Laboratory data

When CaGe2O5 (P-1) is measured, the unit cell is 11.35 Å³ per atom.